Band gap
- BiMnVO₅: 1.8 eV
- YMn₂O₅: 1.21 eV